YB2C2
Band gap: 0 eV

CFe2Si2Y2
Band gap: 0 eV

KC3
Band gap: 0 eV

C5H6ClN3O2
Band gap: 2.87 eV

FeC2(SN)2
Band gap: 3.2 eV

Al5C3N
Band gap: 2.2 eV